What is the band gap of K₂V₃O₈? It is 0.5 eV.

KHg₂ is a metal, with no band gap.

K₂Cd₃Te₄ is a semiconductor whose band gap is 2.26 eV.

How wide is the band gap in K₂Sn₂S₈? It's around 2.16 eV.